CrN (Fm-3m, film, 300 K) | experimental | thermal conductivity 3.4 W/(m K)
CuInTe2 (I-42d, polycrystal, 98% dense, 300 K) | experimental | thermal conductivity 4.4 W/(m K)
NiS2 (Pa-3, polycrystal, 300 K) | experimental | thermal conductivity 6.7 W/(m K)
InN (P63mc, 295 K) | experimental | thermal conductivity 120 W/(m K)
Sc2O3 (Ia-3, polycrystal, 300 K) | experimental | thermal conductivity 17 W/(m K)
SrWO4 (I41/a, along c, 303.15 K) | experimental | thermal conductivity 2.948 W/(m K)
P (Cmce, along c, 295 K) | experimental | thermal conductivity 34 W/(m K)
CrSiTe3 (R-3, in the basal plane, 300 K) | experimental | thermal conductivity 1 W/(m K)
Gd0.99Sc0.01VO4 (I41/amd, in the basal plane, 300 K) | experimental | thermal conductivity 9.6 W/(m K)
Zr0.88NiBi (F-43m, subtracted, 295 K) | experimental | thermal conductivity 1.4 W/(m K)
BiSbSe3 (Pnma, 300 K) | experimental | thermal conductivity 0.6 W/(m K)
MgO (Fm-3m, 295 K) | experimental | thermal conductivity 60 W/(m K)
MnPS3 (C2/m, along c, 300 K) | experimental | thermal conductivity 1.1 W/(m K)
PbSe (Fm-3m, subtracted, 295 K) | experimental | thermal conductivity 1.9 W/(m K)
Pb0.8Sn0.2Te0.9Se0.1 (Fm-3m, subtracted, 295 K) | experimental | thermal conductivity 0.77 W/(m K)
MoSe2 (P63/mmc, along c, 295 K) | experimental | thermal conductivity 2.5 W/(m K)